The valence and conduction bands of NiPS3 are separated by around 1.6 eV. For BaY2NiO5, the band gap is approximately 2.3 eV. Ni3P has no band gap: it is a metal. TlNi2Se2 is a metal, with no band gap. UNi2 is a metal, with no band gap. ThNi2B2C has no band gap: it is a metal. K(NiS)2 is a metal (E_g = 0 eV). CeNi2Ge2 is a metallic conductor, and has no band gap. Ni2Mo3O8 is a semiconductor whose band gap is approximately 1.7 eV. Ni3S2 is a metal (E_g = 0 eV).